For SrGeOS2, E_g = 3.9 eV. The valence and conduction bands of LaTaON2 are separated by 2.0 eV. The bandgap of Ga1.2In0.8O3 (3.82 eV) is narrower than that of Y2O2S (4.7 eV). The conduction band of NaV2O5 lies 0.9 eV above its valence band. CuAl0.5Ga0.5O2 (E_g = 2.84 eV) is a semiconductor. LiAg3(RuO3)2 is a narrow-gap material whose bandgap is 0.1 eV. How wide is the bandgap in Ca3SiO? It's approximately 0.87 eV. PbVO2(SeO3)F is a semiconductor with a bandgap of 2.69 eV. Bi4MoWO12's bandgap is 2.59 eV.